Band gap
- BiI: 0.14 eV
- Bi6Tl3: 0 eV
- SnBi2S4: 0.54 eV
- Bi2Ga4O9: 2.75 eV